The valence and conduction bands of CuGaS0.5Se1.5 are separated by about 1.87 eV.

Na2BaSnS4 is a wide-gap material whose band gap is around 3.27 eV.

The accepted value for the band gap of NaInS2 is approximately 2.3 eV.

Sr2ZnGe2OS6's band gap is around 3.3 eV.

For MgDy2S4, the band gap is approximately 2.38 eV.

Tl3SbS3 has a band gap of 1.8 eV.

NdMo6S8 is a metal ($E_g$ = 0 eV).

Zirconium trisulphide (ZrS3) possesses a band gap of 2.1 eV.

Zirconium silicon sulfide (ZrSiS) is a metallic conductor, and has no band gap.

The conduction band of Ba3Fe2O5Cu2S2 lies around 1.03 eV above its valence band.